| Material | Gap (eV) |
|---|---|
| Ge0.969Ga0.026Mo0.005O2 | 4.6 |
| HgGa2Se4 | 1.95 |
| LaCuGa3 | 0 |
| NdGa2 | 0 |
| Y3GaS6 | 2.88 |
| Mn3Ga | 0 |